| Compound | E_g (eV) |
|---|---|
| neodymium chromite | 3.1 |
| lanthanum chromite | 3.21 |